Reported measurements

KCrF3 (I4/mcm, powder, tetragonal perovskite, 258 K) was studied experimentally, and its unit cell equals a = 6.05 Å, c = 8.02 Å.
As measured, H2C6BrF3 (Pc, 270 K) is found to have a unit cell of 13.6 Å³ per atom.
Zn0.25Mn2.75O4 (I41/amd, tetragonal spinel) was studied experimentally, and its unit cell equals a = 5.77 Å, c = 9.39 Å.
CoC4N20H12Cl2 (P4nc, 153 K) was studied experimentally, and its unit cell equals a = 9.74 Å, c = 8.41 Å, 10.2 Å³ per atom.
As measured, Yb2Si2O7 (C2/m) is found to have a unit cell of a = 6.8 Å, b = 8.88 Å, c = 4.71 Å.
Y2NiGe3 (P6/mmm) was studied experimentally, and its unit cell equals a = 4.07 Å, c = 4.03 Å.
YbV4O8 (P21/c, 8 K) was studied experimentally, and its unit cell equals 10.7 Å³ per atom.
As measured, NaB3O5 (P21/c) is found to have a unit cell of 11.1 Å³ per atom.
As measured, Rb2GeSe3 (C2/m) is found to have a unit cell of a = 13.88 Å, b = 7.13 Å, c = 9.98 Å.
GaPd (P213, powder, 295 K) was studied experimentally, and its unit cell equals a = 4.9 Å.
FeSn3C8Se7N5 (P212121, 293 K) was studied experimentally, and its unit cell equals a = 12.5 Å, b = 13.77 Å, c = 14.02 Å, 25.1 Å³ per atom.
As measured, C4H7O4N (C2/c, 293 K) is found to have a unit cell of 8.4 Å³ per atom.
As measured, Cs3Bi2Br3I6 (P-3m1, powder) is found to have a unit cell of a = 8.29 Å, c = 10.17 Å.
As measured, BaLa(CoO3)2 (P4/mmm, powder) is found to have a unit cell of a = 3.9 Å, c = 7.72 Å.
As measured, Zr2Al0.42Bi0.58C (P63/mmc, 211 MAX phase, hexagonal) is found to have a unit cell of a = 3.34 Å, c = 14.51 Å.
CoSn2H12O6F6 (P-1) was studied experimentally, and its unit cell equals 11.4 Å³ per atom.